Some typical values of the band gap are 1.3 eV for NaHfCuSe₃ and 1.73 eV for HfS1.6Se0.4.